Another example is Ge₂Sb₂Te₅, with a gap of approximately 0.5 eV.

Tl₂Hg₃Te₄'s gap is about 0.9 eV.

Na₂Te₃Mo₃O₁₆'s gap is 2.95 eV.

The valence and conduction bands of Cd0.245Hg0.755Te are separated by about 0.14 eV.

The gap of In₂Te₃ (1.0 eV) is narrower than that of Sr₂CdTeO₆ (3.8 eV).

TiTe₂ is a metal (Eg = 0 eV).

CsAgTeS₃ has a gap of 2.4 eV.

CuTeBr is known to have a gap of 1.4 eV.

How wide is the gap in AgInTe₂? It's approximately 0.96 eV.